formula	value (lab-measured) [mole fraction x of S]
GaSe (P-6m2): Approximate largest sulfur fraction x at which GaSe(1-x)S(x) keeps the pure epsilon stacking of GaSe; with more sulfur, gamma stacking appears and is the only type from about x = 0.05 to 0.4	0.01